Measured properties

Ag3AuTe2 (I4132, powder, cubic petzite, UV-Vis-NIR diffuse reflectance, 300 K) by measurement -> band gap 0.6 eV
Bi2MoO6 (Pca21, powder, orthorhombic, UV-vis diffuse reflectance) by measurement -> band gap 2.8 eV
Sr0.95La0.05TiO3 (Pm-3m, diffuse reflectance) by measurement -> band gap 3.0 eV
Sb2PbO6 (P-31m, powder, UV-vis diffuse reflectance) by measurement -> band gap 3.5 eV
Cu3PS3Se (Pmn21, photoelectrochemical analysis) by measurement -> band gap 2.1 eV
Sb2O3 (Pccn, powder, UV-Vis diffuse reflectance) by measurement -> band gap 3.3 eV
GaAs0.38Sb0.62 (F-43m, photoluminescence peak, 296 K) by measurement -> band gap 0.7 eV
MoWS4 (P63/mmc, photoluminescence at ambient conditions) by measurement -> band gap 1.4 eV
NbFeO4 (P2/c, nanostructure, diffuse reflectance) by measurement -> band gap 1.8 eV
CuGaS2 (P63mc) by measurement -> band gap 2.0 eV
AlAs0.08Sb0.92 (F-43m, film, Indirect X band-edge photoluminescence peak, 0 K) by measurement -> band gap 1.6 eV
Cd0.2995Hg0.7005Te (F-43m, two-photon magnetoabsorption, 7 K) by measurement -> band gap 0.2 eV